Reported measurements

formula, source, unit cell
"CsGd2Ag3Se5 (Cmcm, 153 K)", measured, b = 15.424 Å
ZnIn2S4 (R3m), measured, "a = 3.85 Å, c = 37.06 Å, 22.65 Å³ per atom"
"C4H8N2O2S (P-1, 173 K)", measured, c = 8.69 Å
"ZrFe4Si2 (P42/mnm, tetragonal ZrFe4Si2-type)", measured, "a = 6.992 Å, c = 3.755 Å"
TlCo2S2 (I4/mmm), measured, "a = 3.741 Å, c = 12.956 Å, 18.13 Å³ per atom"
BaSiP4(HO7)2 (P-1), measured, "a = 4.61 Å, b = 6.595 Å, c = 8.975 Å"
KClO4 (F-43m), measured, "a = 7.47 Å, 17.37 Å³ per atom"
Nb6I11 (Pccn), measured, "a = 11.299 Å, b = 15.309 Å, c = 13.558 Å, 34.49 Å³ per atom"